Consider Se0.5Te0.5, which has a band gap of about 0.75 eV. Sr2Ni0.2Zn0.8TeO6 is a wide-gap material whose band gap is 4.05 eV. Te3Cl2 and Cd0.89Mn0.11Te have band gaps of 1.52 and 1.75 eV, respectively. Bi2Te3 is known to have a band gap of 0.15 eV. What is the band gap of PtTe? It has none, as it is a metal. What is the band gap of PbBi4Te7? It is about 0.2 eV. The conduction band of BiGaTeO6 lies around 3.49 eV above its valence band. The band gap in Ga2Te3 amounts to 1.1 eV. The band gap of ZnCd4Te5 is 1.64 eV.